For SnS0.8Se1.2, the gap is 1.53 eV.

NpSn₃ has a gap of 0 eV. It is a metal.

Ca₃Co₄Sn₁₃ is a metallic conductor, and has no gap.

CuGaSnSe₄ has a gap of 1.42 eV.

CsSn₂Br₅ is characterized by a gap of 3.3 eV.

It takes 0.59 eV to lift an electron across the gap of Ge0.914Sn0.086.

AgGaSnSe₄ is a semiconductor. Its gap is 1.7 eV.

It takes 2.2 eV to lift an electron across the gap of NaK₃Sn₃Se₈.

Eg(C₁₆H₂₂Cl₆F₂N₂Sn) = 4.24 eV.

Consider Cs₂CdSn₃Se₈, which has a gap of about 2.16 eV.